Measured properties

Experiment gives Er2Si2O7 (C2/m, powder, C-type thortveitite, monoclinic, 4 K) a unit cell of a = 6.853 Å, b = 8.945 Å, c = 4.722 Å.
Experiment gives V2WO6 (P42/mnm) a unit cell of a = 4.621 Å, c = 8.896 Å, 10.55 Å³ per atom.